The band gap is 0 eV for UTeO, 0 eV for U3Cu3Sn4, 0 eV for UAl3Ni2 and 2.1 eV for uranous oxide.